Values from experiment

- Ba2CoGe2O7 (P-421m, in the basal plane): static permittivity (experimental) 12
- YVO4 (I41/amd, in the basal plane, 80 K): static permittivity (experimental) 9.326